Values from experiment

- BeH12C3N2F4 (P21/c, 120 K): unit cell (experimental) 7.8 Å³ per atom
- V2Co3O8 (Cmce): unit cell (experimental) a = 6.03 Å, b = 11.49 Å, c = 8.31 Å, 11.1 Å³ per atom
- KUVO7 (P21/c, 297 K): unit cell (experimental) 16.3 Å³ per atom
- SrSn3Pd (I4mm): unit cell (experimental) a = 4.79 Å, c = 11.23 Å, 25.8 Å³ per atom
- S (Fddd): unit cell (experimental) a = 10.48 Å, b = 12.92 Å, c = 24.55 Å, 26.0 Å³ per atom
- IrSi (Pnma, powder): unit cell (experimental) b = 3.22 Å
- KTaS5 (P21/c): unit cell (experimental) 23.1 Å³ per atom
- Li2SrSi2N4 (Pa-3, cubic, isotypic to Li2EuSi2N4): unit cell (experimental) a = 10.71 Å
- CsNb6I11 (P6322): unit cell (experimental) a = 11.01 Å, c = 11.89 Å, 34.7 Å³ per atom
- Cu3SbS4 (I-42m, ceramic, tetragonal famatinite, 300 K): unit cell (experimental) a = 5.38 Å, c = 10.76 Å
- CsPbBr3 (Pnma, powder): unit cell (experimental) a = 8.26 Å
- ScSnPt (P-62c): unit cell (experimental) a = 7.38 Å, c = 7.29 Å, 19.1 Å³ per atom
- Tl4Cu3B18O44 (Amm2): unit cell (experimental) a = 12.84 Å, b = 24.93 Å, c = 7.48 Å, 17.4 Å³ per atom
- Lu2Mn2O7 (Fd-3m, powder): unit cell (experimental) a = 9.8 Å
- CaGe2 (R-3m, 6-layer polytype, film, 50 nm): unit cell (experimental) c = 30.77 Å
- Sr2YbReO6 (P21/c, powder): unit cell (experimental) b = 5.78 Å
- CuH10C5O6 (P21, 294 K): unit cell (experimental) 8.6 Å³ per atom
- C2H2O4 (P21/c, 156 K): unit cell (experimental) a = 5.32 Å, b = 5.94 Å, c = 5.4 Å
- LuNiGe2 (Immm, 293 K): unit cell (experimental) a = 4.09 Å, b = 8.42 Å, c = 15.74 Å, 16.9 Å³ per atom
- C6N6O3 (P21/c, 293 K): unit cell (experimental) a = 13.64 Å, b = 8.9 Å, c = 6.93 Å
- SrTaO3 (Pm-3m, film, in the basal plane): unit cell (experimental) a = 4.02 Å
- Rb2CuH12S2O14 (P21/c, 298 K): unit cell (experimental) 11.1 Å³ per atom
- Cu2HgGeS4 (I-42m): unit cell (experimental) a = 5.49 Å, c = 10.54 Å, 19.8 Å³ per atom
- K2PdBr0.73Cl3.27 (P4/mmm, 290 K): unit cell (experimental) a = 7.15 Å, c = 4.17 Å